TlPH10C4Se2F6 (P21/c, 120 K) was studied experimentally, and its unit cell equals 12.3 Å³ per atom. Na2TeC2 (I4/mmm) was studied experimentally, and its unit cell equals a = 5.87 Å, c = 5.87 Å, 20.3 Å³ per atom. DyCo3B2 (P6/mmm) was studied experimentally, and its unit cell equals a = 5.03 Å, c = 3.02 Å. K2Mn3V2H2O10 (C2/m, 293 K) was studied experimentally, and its unit cell equals 12.8 Å³ per atom. As measured, NdVO3 (Pnma) is found to have a unit cell of a = 5.58 Å. As measured, TiCl3 (P63/mcm, powder) is found to have a unit cell of a = 6.27 Å, c = 5.82 Å. As measured, TlV3O8 (P21/m) is found to have a unit cell of a = 4.99 Å, c = 7.78 Å. As measured, H3CO3 (P21/c, 293 K) is found to have a unit cell of 8.8 Å³ per atom. As measured, CuGaSeTe (I-42d, film) is found to have a unit cell of a = 5.8 Å, c = 11.55 Å. LaAg3H6C6N6O3 (P63/mcm, 213 K) was studied experimentally, and its unit cell equals a = 6.72 Å, c = 18.95 Å, 14.8 Å³ per atom. CuAs7PS7Br (P21/c, 123 K) was studied experimentally, and its unit cell equals a = 9.63 Å, b = 13.29 Å, c = 13.74 Å. As measured, Fe5Si3 (P63/mcm) is found to have a unit cell of a = 6.74 Å, c = 4.71 Å, 11.6 Å³ per atom. As measured, Rb2S5 (P212121) is found to have a unit cell of a = 6.63 Å, b = 6.84 Å, c = 17.84 Å. As measured, CaAg0.48Zn0.52 (Pnma) is found to have a unit cell of a = 15.71 Å, b = 4.51 Å, c = 6.1 Å. As measured, LuB2Ru3 (P6/mmm, powder) is found to have a unit cell of a = 5.45 Å, c = 3.01 Å. As measured, GdH12C4ClO7 (P21/c, 150 K) is found to have a unit cell of 10.6 Å³ per atom. In1.8Yb0.2O3 (Ia-3, doped, cubic bixbyite) was studied experimentally, and its unit cell equals a = 10.13 Å. KC4O3N2H4Br (P21/c, 298 K) was studied experimentally, and its unit cell equals 12.9 Å³ per atom. As measured, YIn3 (Pm-3m) is found to have a unit cell of a = 4.59 Å. NaPO3 (Pnma) was studied experimentally, and its unit cell equals a = 7.71 Å, b = 7.93 Å, c = 13.21 Å, 13.5 Å³ per atom. H2C2SN3 (C2/c, 293 K) was studied experimentally, and its unit cell equals 11.8 Å³ per atom. As measured, PrCu3Ru4O12 (Im-3, powder, 295 K) is found to have a unit cell of a = 7.46 Å. SrCu9Ge4 (I4/mcm) was studied experimentally, and its unit cell equals a = 8.27 Å, c = 11.91 Å, 14.6 Å³ per atom. Pr2Ge5Ru3 (P4/mnc, 298 K) was studied experimentally, and its unit cell equals a = 11.02 Å, c = 5.85 Å, 17.8 Å³ per atom.